How wide is the band gap in Rb₂InP₂S₇? It's about 3.23 eV. InTlSnS₄ is a semiconductor. Its band gap is 1.8 eV. Sr₂SiS₄ is characterized by a band gap of 4.35 eV. ZnSc₂S₄ is characterized by a band gap of approximately 2.1 eV.